It takes around 2.09 eV to lift an electron across the band gap of Cs6Sn2Se4(PSe5)2. For Ga2.25As0.75Se2.25, $E_g$ = 1.7 eV. Cu3SbSe3 is a semiconductor. Its band gap is about 0.95 eV. CuAlSe2 has a wider band gap (2.67 eV) than Sr3Sc2Ag2Se2O5 (2.4 eV). Take the band gap of Ba3Sc2Ag2Se2O5 to be 2.58 eV.